Consider Pb₂NbO₂(SeO₃)₂Cl, which has a bandgap of around 3.67 eV. It takes 2.62 eV to lift an electron across the bandgap of BaIn₂Se₄. Eg(CuGaS1.5Se0.5) = 2.29 eV. For EuCu₂SnSe₄, the bandgap is approximately 1.55 eV. SnSe0.8Te0.2 possesses a bandgap of about 0.6 eV. With a bandgap of about 0.32 eV, Y₄Ti(SeO)₄ is a narrow-gap material.